compound, source, value [%]
"Ta2NiS5 (Cmcm, 15 K): Relative frequency increase of the lowest B2g Raman mode of Ta2NiS5 (Ta shear along a) under 0.25% uniaxial, not biaxial, tensile strain along the a axis in the (010) plane, at 15 K (positive means hardening)", experimental, 5.5
"Hf (P63/mmc, 295 K): Approximate decrease of the Raman-active E2g zone-centre phonon frequency of hcp Hf between 0 GPa (85 cm-1) and 50 GPa at room temperature (positive = softening). The frequency first rises slightly up to 10-15 GPa and then falls. Compressed without a pressure medium, so not strictly hydrostatic", experimental, 17
"BeSe (F-43m): Volume decrease of BeSe on changing from zinc blende to the NiAs structure (P63/mmc), at the transition pressure; positive means the NiAs phase is the smaller", experimental, 11.5
"SiO2 (P3121): Lengthening of one Al-O bond at a neutral Al atom on a Si site in alpha-quartz ([AlO4]0, dilute limit): the oxygen that traps the hole lies 12% farther from Al than the other three oxygens do (positive = longer). Estimated from EPR data", experimental, 12